| Compound | E_g (eV) |
|---|---|
| Cs3Sb0.96Bi1.04Cl9 | 2.83 |
| BiRu | 0 |